Sr2Ti0.6Mn0.4O4 possesses a band gap of 1.8 eV.

CeTi2O6 exhibits a band gap of 2.7 eV.

Barium titanium selenide (BaTiSe3) possesses a band gap of around 0.2 eV.

Consider Ti0.995V0.005O2, which has a band gap of 3.21 eV.

How wide is the band gap in Li2Nd2Ti3O10? It's 3.65 eV.

Zr0.8Ti0.2S3 is a semiconductor with a band gap of 1.65 eV.